Measured properties

composition, source, unit cell
Nd5Co19B6 (P6/mmm), measured, "a = 5.133 Å, c = 16.652 Å, 12.66 Å³ per atom"
Bi(SbTe2)3 (R-3m), measured, "a = 4.289 Å, c = 30.48 Å"